Laboratory data

Experiments find that CsTeAu (Pmma) has a unit cell of a = 6.211 Å, b = 5.327 Å, c = 7.172 Å, 39.55 Å³ per atom.

Experiments find that Na3VB6O13 (P212121, 273 K) has a unit cell of a = 7.736 Å, b = 10.188 Å, c = 12.57 Å, 10.77 Å³ per atom.

Experiment gives Na2Au (I4/mcm) a unit cell of a = 7.417 Å, c = 5.522 Å, 25.31 Å³ per atom.

Experiment gives Rh7Pb3O15 (P63/mcm) a unit cell of a = 10.342 Å, c = 13.27 Å, 12.29 Å³ per atom.

Experiment gives DyFe4Si2 (P42/mnm) a unit cell of c = 3.78 Å.

Experiments find that BS (R3m, powder, rhombohedral, gamma-GaS type, hexagonal setting) has a unit cell of a = 3.052 Å, c = 20.412 Å.

Experiment gives Zn0.8208Fe0.1792S (P63mc) a unit cell of c = 6.273 Å.

Experiment gives CaGeO3 (Pnma, 295 K) a unit cell of a = 5.27 Å.

Experiment gives CuS (P63/mmc, powder, hexagonal covellite, 300 K) a unit cell of a = 3.792 Å, c = 16.342 Å.

Experiment gives BaFe2Se3 (Pnma, 5 K) a unit cell of a = 11.883 Å, b = 5.414 Å, c = 9.141 Å, 24.50 Å³ per atom.

Experiment gives FeUO4 (Pbcn, powder) a unit cell of a = 4.886 Å.

Experiment gives LaFeAsO (P4/nmm, powder, tetragonal ZrCuSiAs type, 300 K) a unit cell of a = 4.035 Å, c = 8.739 Å.

Experiment gives C2H3O (P21, 120 K) a unit cell of 8.34 Å³ per atom.

Experiment gives H5C2NO2 (P21/c, 298 K) a unit cell of 8.59 Å³ per atom.

Experiments find that BeTl2F4 (Pnma, 50 K) has a unit cell of a = 7.679 Å, b = 5.812 Å, c = 10.328 Å, 16.46 Å³ per atom.

Experiments find that LaCrO3 (Pnma, ceramic, orthorhombic perovskite, Pbnm setting, 300 K) has a unit cell of a = 5.508 Å, b = 5.472 Å, c = 7.748 Å.